The energy gap in La3AsS5Br2 amounts to 2.83 eV. Consider Al2S3, which has an energy gap of 4.1 eV. KAgCdS2 is known to have an energy gap of 1.92 eV. Ti3S has no energy gap: it is a metal.